Measured properties

| formula | unit cell, measured |
|---|---|
| YbMgCu4 (F-43m) | a = 7.194 Å |